Cerium orthovanadate is a semiconductor with a bandgap of 1.8 eV. V3Au is a metal, with no bandgap.